The bandgap of Cr3Ru is 0 eV, as it is metallic.

Cr is metallic, so its bandgap is 0 eV.

For CrBr3, the bandgap is about 1.48 eV.

What is the bandgap of BaCr2As2? It has none, as it is a metal.

The bandgap of CeCrGe3 is 0 eV, as it is metallic.

What is the bandgap of CrNbO4? It is 2.39 eV.